Reported measurements

According to lab measurements, Na3AlF6 (P21/c, load 0.49 N) has a Vickers hardness of 3.4 GPa.
In the laboratory, MgSiN2 (Pna21, polycrystal) shows a Vickers hardness of 15 GPa.